The band gap in Ba₂BiInS₅ amounts to around 1.55 eV.

The band gap of Eu₃InP₃ is 0.5 eV.

La₃In is a metal, with no band gap.

The band gap of In2Cu0.9AgTe4 is 0.89 eV.

The accepted value for the band gap of Ba3In2O5Cu2S1.5Se0.5 is about 1.65 eV.

The conduction band of InGaS₃ lies 2.73 eV above its valence band.